| Material | Eg (eV) |
|---|---|
| Cr₇C₃ | 0 |
| C₁₆H₂₄Br₂Cl₂CuN₂ | 2.09 |
| Cr₂GaC | 0 |
| ThNi₂B₂C | 0 |